NbAs₂ is a metal ($E_g$ = 0 eV). LaNbO₄ ($E_g$ = 4.35 eV) is a wide-gap material. NbBr₅'s gap is 2.0 eV. Nb₃Ir is a metallic conductor, and has no gap. The conduction band of Nb0.78Ta0.22CuO3 lies approximately 1.97 eV above its valence band. $E_g$(NiNb₂O₆) = 2.2 eV. The valence and conduction bands of LiNb₃O₈ are separated by 3.71 eV. NbSe₃ is a metal ($E_g$ = 0 eV). Nb is metallic, so its gap is 0 eV. Another example is Sr₂CrNbO₆, with a gap of about 2.36 eV.